| Material | E_g (eV) |
|---|---|
| rhodium diphosphide | 1.0 |
| lanthanum rhodium oxide | 1.6 |